Reported measurements

- BaTiO3 (Pm-3m, 384.3 K): Enthalpy absorbed on heating through the transition from the tetragonal ferroelectric phase to the cubic paraelectric phase (cubic minus tetragonal; peak at 384.3 K) in Ba1-xCaxTiO3 with x = 0.25 of the Ba replaced by Ca; not a mixing enthalpy: value (lab-measured) 0.26 J/g
- LiMn2O4 (Fd-3m, powder, tetragonal to cubic spinel transition): latent heat on heating, low-temperature tetragonal to cubic Fd-3m, peak at 27.8 C: value (lab-measured) 5.7 J/g
- Pu (P21/m): Heat absorbed when fcc delta-Pu turns to tetragonal delta-prime Pu on heating at 468 degC; only the fourth of the five steps from monoclinic (P21/m) alpha-Pu to bcc epsilon-Pu (positive is endothermic): value (lab-measured) 0.27 J/g
- VO2 (P21/c, powder, monoclinic M1 to rutile R): M1 to R transition enthalpy per gram, earlier literature value: value (lab-measured) 52.45 J/g